| Crystal | Eg (eV) |
|---|---|
| LaMnPO | 1.0 |
| Zn0.25Mn0.75Ga2Se4 | 2.52 |